Experimental results

Mn2Ga5 (P4/mbm, powder): Approximate V fraction x in (Mn1-xVx)2Ga5 at which the ordered magnetic moment falls to zero: magnetic order persists from pure Mn2Ga5 up to this x | experimental | value 0.8 V fraction of the Mn sites